EuScCuS3 is a semiconductor. Its band gap is around 1.63 eV.

It takes 2.08 eV to lift an electron across the band gap of CuGaSSe.

The accepted value for the band gap of Ba5In4Te4S7 is about 2.13 eV.

Cu3YS3 has a band gap of 1.78 eV.